Gallium(III) arsenide possesses a band gap of 1.42 eV. UCoGa5 is a metal, with no band gap. GaAs0.2Sb0.8 is a semiconductor. Its band gap is 0.68 eV. What is the band gap of ZnGeGaN3? It is 3.03 eV. The band gap of gallium(III) fluoride (GaF3) is 9.8 eV. Gallium monophosphide (GaP) (Eg = 2.26 eV) is a semiconductor. What is the band gap of Zn0.76Ga0.24N0.24O0.76? It is around 2.83 eV. What is the band gap of Ba4Ga4SnSe12? It is around 2.16 eV. InGaZn9O12 is a wide-gap material. Its band gap is about 3.02 eV. Li0.9Zn0.1Ge1.9Ga0.1N3 is a wide-gap material. Its band gap is around 3.72 eV.